Nb2O5 has a 3.4 eV bandgap.

The accepted value for the bandgap of PbBi2Nb2O9 is approximately 2.88 eV.

Eg(Sn3PO5F) = 3.62 eV.

The conduction band of CdMoTeO6 lies about 3.59 eV above its valence band.

Sr5Nb4O15 exhibits a bandgap of 4.04 eV.

Sr2CoGe2S6O is characterized by a bandgap of 2.77 eV.